How wide is the band gap in BiMnVO₅? It's around 1.8 eV. BiPdTe is a metallic conductor, and has no band gap. Bismuthyl bromide is a semiconductor. Its band gap is about 2.75 eV. The band gap of RuBi₃ is 0 eV, as it is metallic. Rh₃Bi₁₄ is a metal (E_g = 0 eV). With a band gap of around 0.28 eV, Mg3Sb1.5Bi0.5 is a narrow-gap material.